The band gap in cesium molybdenyl iodate amounts to 3.1 eV. Consider Sr2ZnMoO6, which has a band gap of about 2.7 eV.